magnesium dititanate (MgTi₂O₅)
Bandgap: 3.6 eV

TiO₂ (rutile)
Bandgap: 3.0 eV

samarium oxide chloride (SmOCl)
Bandgap: 4.74 eV

Bi₄MoWO₁₂
Bandgap: 2.59 eV

Sb₂PbO₆
Bandgap: 3.54 eV

ceria (CeO₂)
Bandgap: 3.2 eV

yttrium gallium garnet
Bandgap: 6.6 eV

Ho₄O₄Se₃
Bandgap: 1.34 eV

PbTa₄O₁₁
Bandgap: 3.8 eV

Zn₂In₂O₅
Bandgap: 2.9 eV